The band gap is 0.48 eV for In0.93Ga0.07As and 0.35 eV for cobalt diarsenide.